Yttrium phosphate (YPO4) is known to have a band gap of around 8.1 eV. For Y2AlGe3, the band gap is zero. Ge5Ir3Y2 has a band gap of 0 eV. It is a metal. B12Y is a metallic conductor, and has no band gap. YMoB4 is a narrow-gap material with a band gap of 0.28 eV. For YRh4B4, the band gap is zero. YCr6Ge6 has no band gap: it is a metal. Yttrium oxysulfide (Y2O2S) has a band gap of around 4.7 eV. CsCdYSe3 is a semiconductor whose band gap is 2.54 eV. Mg2YVO6 is known to have a band gap of 2.9 eV.